Laboratory data

Task: give the experimental result for MnWO4 (P2/c).
Answer: unit cell 11.5 Å³ per atom

Task: give the experimental result for MgCr2O4 (Fd-3m, powder, cubic spinel, 300 K).
Answer: unit cell a = 8.32 Å

Q: What unit cell has been measured for CH4ON4 (P-1, 296 K)?
A: 9.2 Å³ per atom.

Task: give the experimental result for Na6MnTe4 (P63mc).
Answer: unit cell a = 10.14 Å, c = 7.75 Å, 31.4 Å³ per atom

Task: give the experimental result for La2U2Se9 (Pmma, 100 K).
Answer: unit cell a = 10.92 Å, b = 5.61 Å, c = 10.7 Å, 25.2 Å³ per atom

Q: What unit cell has been measured for NdPt (Cmcm, polycrystal)?
A: c = 4.54 Å.

Task: give the experimental result for BaB6 (Pm-3m).
Answer: unit cell a = 4.27 Å, 11.1 Å³ per atom

Task: give the experimental result for Co1.02Ta3S6 (P6322).
Answer: unit cell c = 11.95 Å

Task: give the experimental result for LuOs3B2 (P6/mmm, polycrystal).
Answer: unit cell a = 5.46 Å, c = 3.06 Å

Q: What unit cell has been measured for CdTbGaB2O7 (P-421m, melilite-type, tetragonal, Cd/Tb disordered, 300 K)?
A: a = 7.35 Å, c = 4.72 Å.

Task: give the experimental result for Pr(FeSb3)4 (Im-3, polycrystal).
Answer: unit cell a = 9.14 Å

Q: What unit cell has been measured for Li2Sm5Sn7 (P212121, 200 K)?
A: a = 6.17 Å, b = 13.56 Å, c = 17.14 Å, 25.6 Å³ per atom.

Q: What unit cell has been measured for C2H6Br2SSe (P21/c, 100 K)?
A: a = 6.52 Å, b = 6.9 Å, c = 16.17 Å.

Q: What unit cell has been measured for NaNbO3 (R-3)?
A: a = 5.33 Å, c = 15.61 Å, 12.8 Å³ per atom.

Task: give the experimental result for Ga2S3 (P61).
Answer: unit cell a = 6.38 Å, c = 18.04 Å

Task: give the experimental result for Cs6InAs3 (P21/m).
Answer: unit cell 39.8 Å³ per atom

Task: give the experimental result for Dy2Al6Si4Pt (R-3m, 293 K).
Answer: unit cell a = 4.15 Å, c = 50.64 Å, 19.4 Å³ per atom

Task: give the experimental result for PbBr2 (Pnma).
Answer: unit cell a = 8.07 Å, b = 4.77 Å, c = 9.47 Å

Q: What unit cell has been measured for ThCr2O10 (P21/c, 110 K)?
A: 15.0 Å³ per atom.

Task: give the experimental result for Ho5(SiSb)2 (Cmce).
Answer: unit cell a = 14.86 Å, b = 7.76 Å, c = 7.88 Å

Q: What unit cell has been measured for Lu6RuTe2 (P-62m, powder)?
A: a = 7.93 Å, c = 3.99 Å.

Q: What unit cell has been measured for PbClF (P4/nmm)?
A: a = 4.11 Å, c = 7.25 Å, 20.4 Å³ per atom.

Q: What unit cell has been measured for Cu0.01Bi2Te3 (R-3m)?
A: a = 4.39 Å, c = 30.5 Å.

Q: What unit cell has been measured for AgC4O3NH8S2 (P21/c, 296 K)?
A: 11.6 Å³ per atom.